In the laboratory, K2SbF5 (Cmcm) shows a unit cell of a = 6.244 Å, b = 13.67 Å, c = 6.491 Å, 17.31 Å³ per atom.
According to lab measurements, LaZn5 (P6/mmm) has a unit cell of a = 5.416 Å, c = 4.217 Å, 17.85 Å³ per atom.
In the laboratory, Co2.16Sc0.84SbO6 (R3, 100 K) shows a unit cell of a = 5.226 Å, c = 14.015 Å.
In the laboratory, YbO (Fm-3m, powder) shows a unit cell of a = 4.877 Å.
In the laboratory, GeH10C6I4N2 (Pca21, 150 K) shows a unit cell of a = 17.994 Å, b = 10.279 Å, c = 8.054 Å, 16.19 Å³ per atom.
In the laboratory, TbZn2 (Imma) shows a unit cell of a = 4.492 Å, b = 7.142 Å, c = 7.595 Å, 20.31 Å³ per atom.
According to lab measurements, BaMn2O3 (Immm) has a unit cell of a = 3.552 Å, b = 4.385 Å, c = 10.967 Å, 14.23 Å³ per atom.
In the laboratory, Rb4Mo21Se24 (R-3, 293 K) shows a unit cell of a = 9.508 Å, c = 87.797 Å, 23.38 Å³ per atom.
According to lab measurements, Rb2MoO4 (C2/m) has a unit cell of 20.24 Å³ per atom.
In the laboratory, C2H7O4NCl (C2/m, 296 K) shows a unit cell of 9.68 Å³ per atom.
According to lab measurements, RuB2 (Pmmn, powder, orthorhombic layered, puckered boron honeycomb) has a unit cell of a = 4.645 Å, b = 2.865 Å, c = 4.046 Å.
According to lab measurements, HfCo2 (Fd-3m) has a unit cell of a = 6.898 Å, 13.68 Å³ per atom.
In the laboratory, CuH2Pb2Cl3O2 (I41/acd, 293 K) shows a unit cell of a = 13.755 Å, c = 15.365 Å, 18.17 Å³ per atom.
In the laboratory, Ta0.988Nb0.011W0.001C0.932 (Fm-3m) shows a unit cell of a = 4.456 Å.
According to lab measurements, CaTiN2 (Pmn21, 293 K) has a unit cell of a = 3.614 Å, b = 7.543 Å, c = 3.937 Å, 13.41 Å³ per atom.
In the laboratory, Ti0.75Hf0.25Ni1.01Sn (F-43m, half-Heusler cubic) shows a unit cell of a = 5.974 Å.
According to lab measurements, La2TiO5 (Pnma) has a unit cell of a = 11.009 Å, b = 3.943 Å, c = 11.406 Å, 15.47 Å³ per atom.
According to lab measurements, Au2Se2O7 (Pba2) has a unit cell of a = 6.592 Å, b = 11.837 Å, c = 3.998 Å, 14.18 Å³ per atom.
In the laboratory, C4H4F2IN (P21/c, 90 K) shows a unit cell of 13.28 Å³ per atom.
In the laboratory, Cr0.38Al0.62N (Fm-3m, film) shows a unit cell of a = 4.101 Å.
In the laboratory, Ba7B4Se13 (C2/c) shows a unit cell of 28.81 Å³ per atom.
In the laboratory, Ba2UAs2O10 (P21/c, 293 K) shows a unit cell of 16.77 Å³ per atom.
According to lab measurements, RbAg3S2 (C2/m) has a unit cell of 23.08 Å³ per atom.
In the laboratory, CePd2Ga2 (P4/nmm, polycrystal, 295 K) shows a unit cell of a = 4.425 Å, c = 9.845 Å.